Band-gap energy
- AgLu(MoO₄)₂: 3.08 eV
- ErAgGe: 0 eV
- KAg₃Se₂: 1.0 eV
- La₅Ti₂AgS₅O₇: 2.2 eV